How wide is the energy gap in AgLu(MoO₄)₂? It's approximately 3.08 eV.

The energy gap of LuBi is 0 eV, as it is metallic.

Lu₂S₃ and LiLuF₄ have energy gaps of 3.18 and 11.0 eV, respectively.

The accepted value for the energy gap of LuI₃ is around 4.2 eV.

For LuGe₂, the energy gap is zero.